Reported measurements

[lab-measured] Re2O7 (P212121): unit cell = a = 5.448 Å, b = 12.508 Å, c = 15.196 Å, 14.38 Å³ per atom
[lab-measured] CeRuSn (C2/m, monoclinic, doubled CeCoAl-type superstructure, 297 K): unit cell = a = 11.565 Å, b = 4.753 Å, c = 10.23 Å
[lab-measured] MgSiO3 (P21/c): unit cell = 10.39 Å³ per atom
[lab-measured] Gd3Ni2 (C2/m, powder): unit cell = a = 13.419 Å, b = 3.72 Å, c = 9.64 Å
[lab-measured] CsZnB(PO4)2 (P-1): unit cell = a = 7.506 Å, b = 7.914 Å, c = 8.038 Å
[lab-measured] CdGeAs2 (I-42d): unit cell = a = 5.94 Å, c = 11.22 Å
[lab-measured] CsCo2Se2 (I4/mmm, powder, 100 K): unit cell = a = 3.842 Å, c = 15.041 Å
[lab-measured] Mn0.2Co0.8NiGe (P63/mmc): unit cell = a = 3.998 Å, c = 5.089 Å
[lab-measured] ThRh3 (Pm-3m): unit cell = a = 4.146 Å, 17.82 Å³ per atom
[lab-measured] TlAgTeO3 (Iba2): unit cell = c = 5.166 Å
[lab-measured] Fe0.84Ir0.16Si2 (Cmce, 300 K): unit cell = a = 9.986 Å, b = 7.841 Å, c = 7.91 Å
[lab-measured] Y4Zr3O12 (R-3): unit cell = a = 9.738 Å, c = 9.115 Å